formula	value (experimental) [wt% Ti]
Sc (P63/mmc, polycrystal): Maximum equilibrium solid solubility of Ti in hcp (alpha) Sc, in weight per cent Ti (about 12.8 at.%), reached at the monotectoid temperature of 1050 degC	13.5